PbBi₂O₆ is a semiconductor whose gap is 1.92 eV. For Pb, the gap is zero. Another example is Pb₃P₂S₈, with a gap of approximately 2.4 eV. CsPbBrCl₂ is a semiconductor with a gap of approximately 2.88 eV.